Task: give the experimental result for C7H5LaO7S (P-1, 293 K).
Answer: unit cell 11.18 Å³ per atom

Q: What unit cell has been measured for Ba4Ir3O10 (Cmce)?
A: a = 5.78 Å, b = 13.339 Å, c = 13.216 Å, 14.98 Å³ per atom.

Q: What unit cell has been measured for Li8Bi2PdO10 (C2/m)?
A: 10.37 Å³ per atom.

Q: What unit cell has been measured for LuCu4Au (F-43m, powder)?
A: a = 7.037 Å.

Task: give the experimental result for Pr8B7Cl7 (P-1).
Answer: unit cell 20.08 Å³ per atom

Task: give the experimental result for NiRu (P63/mmc).
Answer: unit cell a = 2.607 Å, c = 4.197 Å

Task: give the experimental result for C3H3O2N2 (P-1, 295 K).
Answer: unit cell 9.46 Å³ per atom

Q: What unit cell has been measured for ZnAg2H24C6I4N6 (P63, 293 K)?
A: a = 9.055 Å, c = 14.447 Å, 11.93 Å³ per atom.

Task: give the experimental result for PbS0.059Se0.937 (Fm-3m).
Answer: unit cell a = 6.127 Å

Q: What unit cell has been measured for Rb2In2Sb3 (P21/c, 293 K)?
A: 36.50 Å³ per atom.

Task: give the experimental result for Sr5Ta4O15 (P-3m1, powder).
Answer: unit cell a = 5.646 Å, c = 11.475 Å

Q: What unit cell has been measured for Eu2O2S (P-3m1, powder)?
A: c = 6.686 Å.

Q: What unit cell has been measured for VIr (Cmmm)?
A: a = 5.791 Å, b = 6.756 Å, c = 2.796 Å, 13.67 Å³ per atom.

Task: give the experimental result for Rb2PuCl5 (Pnma).
Answer: unit cell a = 13.093 Å, b = 8.909 Å, c = 8.178 Å, 29.81 Å³ per atom

Q: What unit cell has been measured for C7H4F8IN (P-1, 90 K)?
A: 12.67 Å³ per atom.

Task: give the experimental result for V2O3 (Ia-3, powder, 298 K).
Answer: unit cell a = 9.396 Å

Q: What unit cell has been measured for BeAl2O4 (Pnma)?
A: a = 9.415 Å, b = 5.481 Å, c = 4.428 Å, 8.16 Å³ per atom.

Q: What unit cell has been measured for Er2Ni12As7 (P-6)?
A: a = 9.351 Å, c = 3.798 Å, 13.69 Å³ per atom.

Task: give the experimental result for C5H3ClNO2 (P-1, 150 K).
Answer: unit cell 11.90 Å³ per atom

Task: give the experimental result for CsEu(FeAs)4 (P4/mmm, powder, 295 K).
Answer: unit cell a = 3.9 Å, c = 13.629 Å

Q: What unit cell has been measured for FeTe0.9S0.1 (P4/nmm, 300 K)?
A: a = 3.811 Å, c = 6.239 Å.

Task: give the experimental result for Pb(SeO3)2 (P21/c).
Answer: unit cell a = 4.811 Å, b = 8.768 Å, c = 7.079 Å

Task: give the experimental result for Ni3Se4 (C2/m, powder).
Answer: unit cell c = 6.19 Å

Q: What unit cell has been measured for C22H17NO3 (P-1, 150 K)?
A: 9.26 Å³ per atom.

Q: What unit cell has been measured for BaZnGe (P63/mmc)?
A: a = 4.47 Å, c = 9.62 Å.

Task: give the experimental result for C6H6NO3 (P-1, 298 K).
Answer: unit cell 9.74 Å³ per atom

Q: What unit cell has been measured for Ce0.91La0.09O1.955 (Fm-3m)?
A: a = 5.443 Å.

Q: What unit cell has been measured for BePbF4 (Pnma)?
A: a = 8.435 Å, b = 5.341 Å, c = 6.875 Å, 12.91 Å³ per atom.

Q: What unit cell has been measured for Na2MoH2O3F4 (P212121, 173 K)?
A: a = 5.436 Å, b = 5.755 Å, c = 19.143 Å, 12.48 Å³ per atom.

Task: give the experimental result for C13H8NS (P-1, 293 K).
Answer: unit cell 10.41 Å³ per atom

Task: give the experimental result for NaClO3 (P213).
Answer: unit cell a = 6.55 Å, 14.05 Å³ per atom

Q: What unit cell has been measured for MnFeCoSi (F-43m, film, 18 nm, 295 K)?
A: a = 5.646 Å.